Values from experiment

composition	elastic constant C11 (measured) [GPa]
NaF (Fm-3m)	97
Ti0.27V0.73 (Im-3m, 298 K)	192.3
TiC (Fm-3m)	500
LiI (Fm-3m, an adiabatic constant, at room temperature)	29.2